It takes 7.4 eV to lift an electron across the band gap of RbBr. Eg(InBr) = 2.13 eV. The band gap in BaBrI amounts to 5.58 eV. Cs2SnCl2.97Br3.03 (Eg = 3.59 eV) is a wide-gap material.